Values from experiment

Experiment gives Cs2GeF6 (Fm-3m, powder) a highest zone-centre phonon of 614 cm⁻¹.

Experiments find that KNbO3 (Amm2, ceramic, orthorhombic perovskite) has a highest zone-centre phonon of 601 cm⁻¹.

Experiment gives LiGaTe2 (I-42d) a highest zone-centre phonon of 340 cm⁻¹.

Experiment gives BaSnF4 (P4/nmm, powder) a highest zone-centre phonon of 467 cm⁻¹.